Sm2O3
Band gap: 5.0 eV

NaV2O5
Band gap: 0.9 eV